Lithium nickel oxide (LiNiO2)'s band gap is 0.4 eV.

The band gap of LiIn2CuSe4 (1.5 eV) is narrower than that of LiEuAsS3 (2.0 eV).

What is the band gap of LiTa3(Bi2O7)2? It is 3.5 eV.

Lithium cobalt(II) phosphate has a wider band gap (4.6 eV) than LiLu(MoO4)2 (3.58 eV).